CaLa₄Ti₄O₁₅ is characterized by a band gap of about 3.79 eV.

Ti₂InN has no band gap: it is a metal.

LiCu₃TiSe₄ is a semiconductor whose band gap is 1.86 eV.

It takes 2.12 eV to lift an electron across the band gap of iron orthotitanate (Fe₂TiO₄).